CdO exhibits a forbidden gap of 0.84 eV. Cd0.877Zn0.123Te possesses a forbidden gap of approximately 1.58 eV. Cu1.85Zn0.66Cd0.44SnS4.1 is known to have a forbidden gap of 1.41 eV. Another example is CdTl₂SnSe₄, with a forbidden gap of 1.39 eV.